| Compound | Band-gap energy (eV) |
|---|---|
| Cu₃PS₃Se | 2.06 |
| TaS₃ | 0.14 |